Another example is Cd3PCl3, with a band gap of 2.7 eV. With a band gap of 4.1 eV, K2BaP2S6 is a wide-gap material. KAg2PS4 (Eg = 2.92 eV) is a semiconductor. Take the band gap of SiP to be 1.71 eV. For CrAg(PS3)2, Eg = 1.32 eV. CeORuP has a band gap of 0 eV. It is a metal. The accepted value for the band gap of Li3GaP2 is around 2.18 eV. The band gap of CaCd2P2 is about 1.58 eV. B6P is characterized by a band gap of 3.3 eV. With a band gap of 1.1 eV, IrP2 is a semiconductor.